For Tl2TeI6, E_g = 1.47 eV.

Take the gap of Tl2Hg3Te4 to be approximately 0.9 eV.